The band gap in Ca2Os2O7 amounts to 0.24 eV. The conduction band of Ca2InSbO6 lies approximately 4.5 eV above its valence band.